Cesium titanium iodide has a band gap of approximately 1.02 eV.

Consider KTiAsO₅, which has a band gap of 3.29 eV.

Magnesium dititanate possesses a band gap of 3.6 eV.

Ti₂Nb is a metal, with no band gap.

TiO₂ (rutile) exhibits a band gap of about 3.0 eV.

What is the band gap of Bi₁₂TiO₂₀? It is 3.1 eV.

Ti0.95Sb0.05O2 exhibits a band gap of 3.1 eV.

Thorium(IV) nitride (Th₃N₄) is a semiconductor. Its band gap is 1.7 eV.

What is the band gap of IrSi₃Th? It has none, as it is a metal.

ThPd₂B₂C has no band gap: it is a metal.